UB₁₂
Band gap: 0 eV

URhSi
Band gap: 0 eV

C₂RhU₂
Band gap: 0 eV

URu₄B₄
Band gap: 0 eV

U₃Ni₃Sb₄
Band gap: 0.27 eV

U
Band gap: 0 eV